For lithium orthothiogermanate (Li₄GeS₄), $E_g$ = 4.13 eV. Ca₃Ge₁₃Rh₄ is a metal ($E_g$ = 0 eV). Hf₂Ge is a metal ($E_g$ = 0 eV). Germanium disulfide (GeS₂) possesses a band gap of about 3.4 eV. Barium digermanide (BaGe₂) is a semiconductor whose band gap is 1.0 eV. SrPd₂Ge₂ has no band gap: it is a metal.